Consider Bi12SnO20, which has a band gap of around 2.86 eV.

For Ba3Sn0.87Bi2.13Se8, the band gap is approximately 0.79 eV.